The accepted value for the bandgap of ZnCu1.6Ag0.4SnSe4 is 0.95 eV.

The bandgap of Li₄CdSn₂S₇ is 2.59 eV.

How wide is the bandgap in Rb₂SnBr₃Cl₃? It's about 3.14 eV.

What is the bandgap of V₃Sn? It has none, as it is a metal.

The bandgap in CsSnI₂Br amounts to 1.4 eV.

Another example is Cs₂SnI₃Br₃, with a bandgap of approximately 1.43 eV.